Take the band gap of cadmium metasilicate to be 5.1 eV.

The band gap of strontium niobium oxynitride is 1.8 eV.

ScCuCa0.05O2 has a band gap of 3.93 eV.

For Sr2Cu(ClO)2, Eg = 2.0 eV.

The accepted value for the band gap of Y3GaO6 is about 5.49 eV.

Eg(Sr3Ti2O5F4) = 3.51 eV.

For Cs4HgSe4HO0.5, the band gap is 1.7 eV.

With a band gap of 5.3 eV, indium(III) borate is an insulator.

Ta0.5Hf0.5N0.5O1.5's band gap is about 2.27 eV.

With a band gap of 0.17 eV, Dy2Mo2O7 is a narrow-gap material.